| composition | unit cell, experimental |
|---|---|
| C2H7O3N3 (Pna21, 295 K) | a = 17.887 Å, b = 3.719 Å, c = 7.675 Å, 8.51 Å³ per atom |
| Li3Ag2Ge3 (P42/nnm) | a = 6.169 Å, c = 6.213 Å, 14.78 Å³ per atom |
| BaTiO3 (Amm2) | a = 3.984 Å, b = 5.674 Å, c = 5.692 Å, 12.87 Å³ per atom |
| FeNi4 (Fm-3m) | a = 3.54 Å |
| C5H8N10 (P21, 200 K) | 10.50 Å³ per atom |
| PbBi4Te7 (P-3m1) | a = 4.409 Å, c = 24 Å |
| Dy2S3 (Pnma, powder, 295 K) | a = 7.282 Å, b = 3.878 Å, c = 15.14 Å |
| Ba2Fe2S2OF2 (I4/mmm) | a = 4.124 Å, c = 19.088 Å, 18.03 Å³ per atom |
| Na2CoS2O6 (P212121, 100 K) | a = 6.65 Å, b = 10.222 Å, c = 17.287 Å, 13.35 Å³ per atom |
| C8H7NO3S (P21/m, 173 K) | 10.72 Å³ per atom |
| Al3V0.97Sc0.03 (I4/mmm) | a = 3.782 Å, c = 8.338 Å |
| Ti2.544Al1.376Ni0.08 (P63/mmc) | a = 5.783 Å, c = 4.652 Å |